Take the bandgap of DyCrO3 to be about 3.28 eV.

With a bandgap of 1.67 eV, CrFeO3 is a semiconductor.

BaSrTa2(NO2)2 possesses a bandgap of 1.95 eV.

What is the bandgap of CsOs2O6? It has none, as it is a metal.